Values from experiment

formula, source, unit cell
"CeRu2Si2 (I4/mmm, body-centred tetragonal ThCr2Si2 type)", experimental, "a = 4.197 Å, c = 9.797 Å"
Bi2Te2S (R-3m), experimental, "a = 4.317 Å, c = 30.013 Å, 32.29 Å³ per atom"
"TbH2SO5F (P21/c, 293 K)", experimental, 10.67 Å³ per atom
Te4Bi6Cl20 (P-1), experimental, "a = 7.388 Å, b = 8.751 Å, c = 13.891 Å"
Re0.5Os0.5 (P63/mmc), experimental, "a = 2.753 Å, c = 4.366 Å"
Zr6Ag7F31 (R-3), experimental, "a = 14.009 Å, c = 9.79 Å, 12.61 Å³ per atom"
"C30H18 (P21/c, 100 K)", experimental, "a = 9.315 Å, b = 14.983 Å, c = 6.506 Å"
K2ZrSi3O9 (P63/m), experimental, "a = 6.918 Å, c = 10.151 Å, 14.02 Å³ per atom"